Reported measurements

According to lab measurements, C2CoTb (Amm2, of the Tb moments, for Tb) has a Curie temperature of 28 K.